NaSc(SeO3)2
Forbidden gap: 5.5 eV

B2OsSc
Forbidden gap: 0 eV

ScGe2
Forbidden gap: 0 eV

Co4Sc5Si10
Forbidden gap: 0 eV

Sr3Sc2Cu2S2O5
Forbidden gap: 3.14 eV

Ba2ScTaO6
Forbidden gap: 4.66 eV